For SbTaO4, the band gap is 3.7 eV.

The accepted value for the band gap of copper(II) tantalate is approximately 2.4 eV.

Cadmium pyrotantalate is a wide-gap material. Its band gap is approximately 3.35 eV.

Ta2PdSe6 is a metallic conductor, and has no band gap.

The band gap of tantalum diantimonide (TaSb2) is 0 eV, as it is metallic.

Ditantalum carbide has no band gap: it is a metal.